| Compound | E_g (eV) |
|---|---|
| SnSe0.67S0.3I0.03 | 0.97 |
| Ba(CuSe)2 | 1.63 |
| thallium monoselenide | 0.74 |
| SnS0.3Se0.7 | 0.91 |
| Ba3In2Cu2Se2O5 | 1.32 |
| Na8Mn2(Ge2Se6)2 | 1.95 |